Another example is KH₃(SeO₃)₂, with a gap of about 4.88 eV. KSb₅S₈ is a semiconductor whose gap is approximately 1.82 eV. The gap in KHgAs amounts to around 0.14 eV. KHg has no gap: it is a metal. The valence and conduction bands of KTaO₃ (perovskite) are separated by approximately 3.57 eV. What is the gap of muriate of potash? It is 8.5 eV.